Some typical values of the bandgap are 0 eV for Er2Fe3Si5 and 1.3 eV for FePSe3.